Cs2SnCl2.68Br3.32 is characterized by a band gap of around 3.55 eV. What is the band gap of Hg4BiSe2Cl5? It is 2.53 eV. The valence and conduction bands of Bi12O15Cl6 are separated by approximately 2.54 eV. C18H10Cl2O2S2 possesses a band gap of approximately 2.08 eV. It takes about 3.51 eV to lift an electron across the band gap of CsNiCl3. CsCdCl3 is a wide-gap material. Its band gap is 4.75 eV.